The valence and conduction bands of bismuth selenoiodide are separated by 1.32 eV.

The band gap of LaBiFe2O6 is approximately 2.17 eV.

The band gap of Bi2W2O9 is approximately 3.0 eV.

Another example is Cs3Bi2Br4.48Cl4.52, with a band gap of approximately 2.78 eV.